Table 5. Band gap of some solids
Material	E_g (eV)
Ca0.98Mg0.02TiO3	3.44
NaBrO₃	4.85
Bi2Mo0.94W0.06O6	2.56
Ba₂MgMoO₆	2.7
CrFeO₃	1.67
Ba3Sc0.5In1.5O5Cu2S2	2.09
Ca₂P₂O₇	8.3
PrScO₃	4.74
Y₂O₃	5.6
Ti0.875V0.125O2	2.59